Consider Cu2Tl2SnS4, which has a band gap of 1.4 eV. For Sr2SnO4, Eg = 4.6 eV.